Some typical values of the band gap are 1.3 eV for CuNb₃O₈ and 1.75 eV for Sr₂PbO₄.